Measured properties

[measured] BeO (P63mc): Temperature at which wurtzite (alpha) BeO transforms to tetragonal P42/mnm (beta) BeO at ambient pressure (± 7 °C, IPTS 1968); the reverse change on cooling comes about 20 °C lower: value = 2107 degC
[measured] BeO (P42/mnm): Temperature at which the high-temperature phase of BeO (beta, later solved as P42/mnm) reverts to wurtzite BeO on cooling (uncertainty 50 degC): value = 1980 degC
[measured] BaTiO3 (Amm2, polycrystal, 97.1% dense): Temperature of the transition between the ferroelectric rhombohedral and ferroelectric orthorhombic (Amm2) phases, the lower limit of the orthorhombic phase, in BaTiO3 ceramic with 5 at.% Ce3+ on the Ba site (Ba0.95Ce0.05Ti0.9875O3, compensated by Ti vacancies); lowered from -69 degC at 0.5 at.% Ce: value = -93 degC
[measured] Ti3Al (P63/mmc, polycrystal): Temperature below which chemically ordered (D019) Ti3Al saturated with Si (about 1.5 at%) forms peritectoidally from disordered αTi and βTi; it is 1200 °C without Si: value = 1152 degC